Consider RbCu2VS4, which has a forbidden gap of approximately 1.45 eV.

The forbidden gap is 3.27 eV in Sr0.95Ti0.95Cu0.05O3, against 2.21 eV in Cu2MnGeS4.

The accepted value for the forbidden gap of KCuCe2S6 is around 1.8 eV.

Another example is CuGaSe0.75Te1.25, with a forbidden gap of about 1.44 eV.

CuAlGeSe4 has a 2.25 eV forbidden gap.

U3Cu3Sn4 has no forbidden gap: it is a metal.

The valence and conduction bands of Cu1.95Zn1.1Sn0.96Se4 are separated by about 1.01 eV.

KHfCuS3 is a semiconductor whose forbidden gap is 1.7 eV.

Cu2PbO2 has a 1.7 eV forbidden gap.